The forbidden gap of Ca2CdAs2 (1.0 eV) is narrower than that of CdSiP2 (2.2 eV). Cd4SiSe6 (E_g = 1.95 eV) is a semiconductor. E_g(CdO) = 0.84 eV.